| Material | Band gap (eV) |
|---|---|
| yttrium oxide (Y2O3) | 5.6 |
| CuYO2 | 3.5 |
| YV2Al20 | 0 |
| YGG (Y3Ga5O12) | 6.6 |